Reported measurements

## Ce (Fm-3m): Lattice constant c of monoclinic C2/m alpha''-Ce (four-atom cell) at 8.3 GPa and room temperature
Measured results
value: 5.612 A